The bandgap is 0 eV for LaPt2 and 0 eV for LaRuSn3.